For Li₂CO₃, E_g = 7.5 eV. The forbidden gap of LiInSe₂ is 2.86 eV. The forbidden gap of LiCl is 9.4 eV. For LiNb0.11Ta0.89O3, E_g = 4.01 eV. The valence and conduction bands of LiMgN are separated by 3.3 eV. Li₂MgSnSe₄'s forbidden gap is about 2.62 eV.